Band gap
- YMg2Cu9: 0 eV
- YGe: 0 eV